trimagnesium dinitride
Band gap: 2.8 eV

Mg2YVO6
Band gap: 2.9 eV

MgGa2Se4 (I-4)
Band gap: 2.96 eV

magnesium molybdate (MgMoO4)
Band gap: 4.97 eV

lithium magnesium nitride (LiMgN)
Band gap: 3.3 eV

Mg2Ge0.8Si0.2
Band gap: 0.71 eV

MgZn5
Band gap: 0 eV

Zn0.4Mg0.6WO4
Band gap: 4.76 eV

magnesium thioaluminate (MgAl2S4)
Band gap: 4.14 eV

magnesium heptaboride (MgB7)
Band gap: 1.9 eV